Reported measurements

formula	unit cell (experimental)
LiB(CN)4 (P-43m)	a = 5.481 Å
Cu3P15I2 (P21/c)	22.03 Å³ per atom